Table 9. Band gap of some solids
Material	E_g (eV)
Cu3Sn	0
SnI2	2.4
CsSnBr2.01Cl0.99	2.1
Pb0.8Sn0.2Te	0.2
Ge0.914Sn0.086	0.59
SnP2S6	2.3
SnS1.76Se0.24	1.95
Ag8SnSe6	0.82
Li2SnS3	2.38
URuSn	0